The bandgap of Pr2Ru2O7 is 0.25 eV.

Po has a bandgap of 0 eV. It is a metal.

PdSn2 is a metallic conductor, and has no bandgap.

What is the bandgap of YbPdCu4? It has none, as it is a metal.

GdPdBi is a narrow-gap material with a bandgap of 0.08 eV.

Nb2PdS5 is a metal (E_g = 0 eV).

Pd1.25Te2 is a metal, with no bandgap.

For PdSi, the bandgap is zero.

YbPd is a metal, with no bandgap.

For La3Pd5Si, the bandgap is zero.